MoB is a metallic conductor, and has no band gap. YbB6 (Eg = 0.3 eV) is a narrow-gap material. LaBS3 is known to have a band gap of 3.18 eV. YOs3B2 is a metallic conductor, and has no band gap. BN (hexagonal) is an insulator whose band gap is about 5.96 eV. The band gap of YNi4B is 0 eV, as it is metallic. The valence and conduction bands of SrB4O7 are separated by 10.33 eV. VB has no band gap: it is a metal. Zr0.75Nb0.25B2 has no band gap: it is a metal. B (β-rhombohedral) has a band gap of approximately 1.56 eV.